How wide is the gap in RbF? It's 10.3 eV.

With a gap of 9.0 eV, MnF2 is an insulator.

The gap in SbF3 amounts to around 4.3 eV.

NaF (Eg = 11.5 eV) is an insulator.

For NH4Be2BO3F2, Eg = 8.12 eV.

Ba2SnS3F2 is a wide-gap material whose gap is around 3.21 eV.

Eg(BaBrF) = 8.3 eV.

BaCuSF is known to have a gap of approximately 3.2 eV.

The gap is 6.36 eV in KSrCO3F, against 1.07 eV in SrFBiS2.